Some typical values of the band gap are 1.56 eV for Lu₂NiMnO₆, 1.1 eV for LuMnO₃, 0.62 eV for Sr₂IrO₄, 0.5 eV for Pr₃IrO₇, 2.4 eV for TaON (P21/c), 0.15 eV for BaIrO₃, 3.76 eV for Sn0.97Ni0.03O2, 1.81 eV for Bi₄ClI₃O₄, 4.36 eV for ZnTa₂O₆ and 1.38 eV for Tb₄O₄Se₃.